| Compound | Gap (eV) |
|---|---|
| MgCu2 | 0 |
| magnesium heptaboride | 1.9 |
| cesium magnesium trichloride (CsMgCl3) | 8.5 |
| Cu2MgSiS4 | 3.2 |
| Ba2Mg(BO2)6 | 6.97 |
| magnesium nitride (Mg3N2) | 2.8 |